Table 1. Bandgap of some solids
Material	$E_g$ (eV)
Bi4Ge3O12	4.1
BiCoO3	1.7
Bi2S3	1.3
LiBiO3	1.63
Bi4Rh	0
Bi12SiO20	3.25